Take the band gap of ZnSnSb₂ to be approximately 0.4 eV. The band gap in ScNiSb amounts to 0.38 eV. The band gap is 2.4 eV in TiIrSb, against 0.8 eV in CdGa₄Sb₄Te. PbSb₂S₄ and Sr₂InSbO₆ have band gaps of 1.13 and 4.2 eV, respectively. YbOs₄Sb₁₂ is a metal (E_g = 0 eV). Gd₂FeSbO₇'s band gap is 2.15 eV. What is the band gap of Pb₉Sb₈S₂₁? It is approximately 1.5 eV. Sb₄Cl₂O₅ is known to have a band gap of 3.4 eV.